composition & method & unit cell \\
\hline
Mn3SnN (Pm-3m) & experiment & a = 4.06 Å \\
Co0.92Pd1.08Zn11 (I-43m, 293 K) & experiment & a = 9.05 Å \\